Table 3. Band gap of some solids
Material	Eg (eV)
Zn2In2O5	2.9
ZnYb2S4	2.5
Sr(ZnN)2	1.6
CsGdZnS3	3.7
Zn0.07Ga0.93N0.93O0.07	2.89
Li2ZnGeS4	4.07
Mn0.55Zn0.45GeN2	2.6
ZnCr2Se4	1.28
MnZnTe2	2.0
LaZnPO	1.5